The gap is 4.25 eV for dilead molybdate (Pb2MoO5), 1.54 eV for Li2CuMo2O8, 0 eV for SnMo6S8, 0 eV for MoC0.5B0.5, 0 eV for CaMo6S8 and 0 eV for molybdenum.